potassium calcium trifluoride (KCaF3)
Forbidden gap: 10.86 eV

dicalcium diphosphate
Forbidden gap: 8.3 eV

Ca3Fe2Cl2O5
Forbidden gap: 2.08 eV

calcium indium sulfide
Forbidden gap: 1.98 eV

Ca2InN
Forbidden gap: 0 eV

Ca2Sb2O2S3
Forbidden gap: 2.36 eV